Consider yttrium aluminium borate, which has a band gap of 7.5 eV.

Yttrium iridate exhibits a band gap of 0.4 eV.